composition, source, value [meV/%]
"ZrSe3 (P21/m, film, quasi-1D layered trichalcogenide, 300 K): shift rate of excited-state absorption peak PA2 (C1-C6 at X) with uniaxial strain along b, tensile positive", experimental, -69
"ZrSe3 (P21/m): Shift of the A exciton (lowest direct transition, near 1.75 eV, not the indirect gap) per 1% uniaxial tensile strain along the b axis [010], for 0 to 0.65% strain; positive is a blueshift. Main flake, 16 nm thick; the 11 flakes studied span about 60 to 95 meV/%", experimental, 95.7
"InSe (R3m, nanostructure, 35 nm): Decrease of the band-gap photoluminescence energy of a 35 nm thick gamma-InSe flake per 1% nominal in-plane uniaxial tensile strain (positive value = gap narrows under tension; strain up to 0.79%, in-plane direction not stated). The authors think incomplete strain transfer lowers the rate in flakes thicker than 10 nm", experimental, 81
"WS2 (P-6m2, film, 1 layer, 295 K): Shift of the A-exciton emission (direct optical gap) of monolayer WS2 per 1% of equibiaxial in-plane tensile strain, averaged over four spots on the flake (from -128 to -150); negative means the energy falls under tension", experimental, -140